Pb3Na
Band gap: 0 eV

Na4MgSi2Se6
Band gap: 2.85 eV

Na2In2SiS6
Band gap: 3.27 eV

NaV2O5
Band gap: 0.9 eV

Na2BaSnS4
Band gap: 3.27 eV

NaNO2
Band gap: 3.14 eV